Reported measurements

[measured] CrSBr (Pmmn, film, 4 K): Ordered moment per unit area of one (001) layer of CrSBr in the thick limit, M0, from a fit of the measured magnetization per layer of 1- to 5-layer sheets to M0 (N - 2 epsilon)/N; thinner sheets fall below this value: value = 36.1 muB/nm2